Consider Cu2CdGeS2.4Se1.6, which has a gap of 1.75 eV. The gap of Cd3Mg is 0 eV, as it is metallic.